As measured, Hf0.35Al0.65B2.28 (P6/mmm, film) is found to have a Young's modulus of 397 GPa.
Ni4W (Fm-3m) was studied experimentally, and its Young's modulus equals 253 GPa.